KCuF3 (I4/mcm, along c) | experimental | magnon speed 30.39 km/s